Values from experiment

Q: What thermal conductivity has been measured for Ta2PdS6 (C2/m, in the basal plane, 300 K)?
A: 14 W/(m K).